{"formula": "YSi2 (P6/mmm, powder): Concentration of constitutional Si vacancies in AlB2-type yttrium disilicide prepared as YSi1.67, as a percentage of all lattice sites (Y plus Si) of ideal YSi2, with vacancies assumed to lie only on the Si sublattice; uncertainty 0.4, equal to about one Si site in six being empty", "source": "measured", "value [% of all lattice sites]": 11.4}